Ag6PS5Br has a band gap of around 1.95 eV.

Bismuth tellurium bromide is characterized by a band gap of 0.62 eV.

Pb3Se2Br2 is characterized by a band gap of about 1.48 eV.

How wide is the band gap in RbPb2Cl2Br3? It's approximately 3.62 eV.